Ni (Fm-3m) | measured | direction of the moments along [111]
BaMo(PO4)2 (C2/m, at 1.5 K, by neutron diffraction, on a powder) | measured | direction of the moments perpendicular to the 5.28 Å axis, about 35° from the 7.82 Å axis
HoSi2Pd2 (I4/mmm, from 1.5 to 5 K, by neutron diffraction, on a powder) | measured | direction of the moments along a
NdCrGe3 (P63/mmc, by neutron diffraction, on a powder) | measured | direction of the moments along c
Cu2As2O7 (C2/c, at 2 K, from the magnetic susceptibility, on a single crystal) | measured | direction of the moments along the 8.26 Å axis
NdCo4B (P6/mmm, at a low temperature) | measured | direction of the moments in the basal plane
CeCo2P2 (I4/mmm, of the Co moments, by neutron diffraction, on a powder, for Co) | measured | direction of the moments along c
Gd2CoGa8 (P4/mmm, of the Gd moments, for Gd) | measured | direction of the moments in the basal plane